Co2MnSi is a metallic conductor, and has no energy gap. C2CoTh is metallic, so its energy gap is 0 eV. Eg(ZnFe4CoO8) = 1.31 eV. The energy gap of LuGa5Co is 0 eV, as it is metallic. For CoHf2, the energy gap is zero. Rb2SnBr3Cl3 is a wide-gap material with an energy gap of 3.14 eV.